The bandgap is 0.82 eV for Mg₃Sb₂, 1.22 eV for Sn₂SbSe₂I₃, 1.64 eV for Cs₂AgSbBr₆, 3.83 eV for Sr₂GaSbO₆, 1.9 eV for ZrIrSb, 1.0 eV for MnSb₂S₄, 0 eV for LaAuSb₂, 0 eV for TaSb₂, 2.65 eV for Mn(SbO₂)₂ and 0.23 eV for ScPdSb.